The accepted value for the band gap of Zr2.86N3.52O0.48 is around 1.75 eV. For BaPd(SeO₃)₂, the band gap is 2.15 eV. The band gap is 2.7 eV in Sr₂ZnCu₂(SO)₂, against 1.5 eV in Ti(SnO₂)₂.